IrMo3 has a band gap of 0 eV. It is a metal.

B2Ir3Th is a metallic conductor, and has no band gap.

NpIr2 is a metallic conductor, and has no band gap.

EuIr2 is a metallic conductor, and has no band gap.